Mo2C0.98N0.02 (Pbcn) by measurement -> unit cell a = 4.74 Å, b = 6.03 Å, c = 5.2 Å
MnAl6 (Cmcm) by measurement -> unit cell a = 7.55 Å, b = 6.5 Å, c = 8.87 Å